| Crystal | Band gap (eV) |
|---|---|
| lithium bromide (LiBr) | 7.6 |
| antimony sulfide bromide (SbSBr) | 2.22 |
| Pb3.0SBr2.6I1.5 | 2.33 |
| Tl2TeBr6 | 2.06 |
| Cs2Sn2Br3I3 | 1.56 |
| tetracesium lead hexabromide | 3.9 |
| CsSnCl1.5Br1.5 | 2.26 |
| silver(I) bromide (AgBr) | 2.6 |
| Cs2Sn2IBr5 | 1.71 |
| Re6S8Br2 | 1.7 |